Values from experiment

compound, source, melting point [K]
NaY(WO4)2 (I-4), measured, 1470
SrBr2 (Fm-3m), measured, 930